Band gap
- Nb2Pt: 0 eV
- YPtSb: 0.16 eV
- GaPt: 0 eV
- PtNb: 0 eV
- LaPt: 0 eV
- PuPt3: 0 eV